Hg3In2Te6 has a 0.72 eV band gap.

Another example is In4Se3, with a band gap of 0.65 eV.

For YbInCu4, the band gap is zero.

The band gap of CuIn3Se5 is 1.21 eV.

Another example is CuInS0.8Se1.2, with a band gap of 1.09 eV.

What is the band gap of In2Au? It has none, as it is a metal.

The accepted value for the band gap of PbIn6Te10 is about 1.08 eV.

Consider Sr2InSbO6, which has a band gap of around 4.2 eV.

E_g(In3As2P) = 0.7 eV.

Ba3In2Ag2Se2O5 is a semiconductor with a band gap of approximately 1.44 eV.